Table 3. Band gap of some solids
Material	E_g (eV)
cadmium osmate	0.08
OsW₂	0
Os₂Zr	0
IrOs₃	0